KY(WO₄)₂ is characterized by a forbidden gap of around 4.3 eV.

Y₄S₃(Si₂O₇) is a wide-gap material whose forbidden gap is around 3.6 eV.

B₄Ru₄Y is a metallic conductor, and has no forbidden gap.

Yttrium niobate (YNbO₄) has a forbidden gap of about 4.4 eV.

What is the forbidden gap of yttrium monoselenide? It has none, as it is a metal.

For yttrium orthotantalate, the forbidden gap is 5.1 eV.

YMn₂O₅ is a semiconductor whose forbidden gap is around 1.21 eV.

YRh₄B₄ is a metallic conductor, and has no forbidden gap.

YGa₅Co is a metal, with no forbidden gap.

The forbidden gap of Y₄Si₃S₁₂ is 2.5 eV.